Going from Cs₂PbI₂Cl₂ to CdI₂, the band gap rises from 3.04 eV to 3.5 eV. KI is an insulator whose band gap is 6.2 eV. C₂₄H₆₆N₆O₃Bi₃I₁₇ is a semiconductor with a band gap of 1.59 eV.